Sr₂TiO₃F₂ has a bandgap of around 3.36 eV.

The accepted value for the bandgap of Sr₂CeIrO₆ is 0.3 eV.

Sr₂ZnSn₂OS₆ possesses a bandgap of approximately 3.52 eV.

The bandgap in SrCdSnS₄ amounts to about 2.05 eV.